La₃LuSe₆
Band-gap energy: 1.26 eV

SnSe₂
Band-gap energy: 1.0 eV

K2Mg0.5Zn2.5Se4
Band-gap energy: 3.06 eV

LiMo₆Se₈
Band-gap energy: 0 eV

CsSc(SeO₃)₂
Band-gap energy: 5.2 eV

K₄GeSe₄
Band-gap energy: 2.46 eV

Cu2.05Mn0.98Sn0.99Se4
Band-gap energy: 1.21 eV

CuSbSe₂
Band-gap energy: 1.1 eV

TaSe₃
Band-gap energy: 0 eV

Cu₃SbSe₃
Band-gap energy: 0.95 eV